What is the bandgap of LiCdP? It is 1.3 eV. CrAg(PS3)2 (E_g = 1.32 eV) is a semiconductor. Another example is Li3AlP2, with a bandgap of 2.75 eV. NiPSe3 is a semiconductor with a bandgap of 1.2 eV. The conduction band of CuPS3 lies 2.2 eV above its valence band. The conduction band of YP lies 1.0 eV above its valence band. The valence and conduction bands of AsP are separated by 0.23 eV. The bandgap of LaFe4P12 is 0 eV, as it is metallic. What is the bandgap of Mn3P? It has none, as it is a metal. OsZr is a metal, with no bandgap.